Table 9. Band gap of some solids
Material	E_g (eV)
SnI2	2.4
BiI	0.14
AgBiI4	1.72
Y2I2C2	0